| Compound | Eg (eV) |
|---|---|
| Cu3ScS3 | 1.86 |
| CuGa0.3Al0.7O2 | 2.1 |